The bandgap of YNiBC is 0 eV, as it is metallic.

Dilanthanum tricarbide (La₂C₃) has a bandgap of 0 eV. It is a metal.

It takes around 3.2 eV to lift an electron across the bandgap of FeC₂(SN)₂.

How wide is the bandgap in KPb₂C₂O₆F? It's 3.9 eV.